Consider K2Ag2Sn2S6, which has a band gap of 2.43 eV. AgTe3 is a metal, with no band gap. The band gap in Li0.5Ag0.5GaSe2 amounts to around 2.2 eV. For KAgCdS2, E_g = 1.92 eV.